The gap of Pd3Te is 0 eV, as it is metallic.

K6CdTe4 is a semiconductor. Its gap is approximately 2.51 eV.